Consider GdBi2ClO4, which has a band gap of 2.34 eV. Ca6Sb0.94Bi1.06N2's band gap is about 1.1 eV. CoBi has a band gap of 0 eV. It is a metal. For Bi4O5I2, the band gap is around 2.18 eV.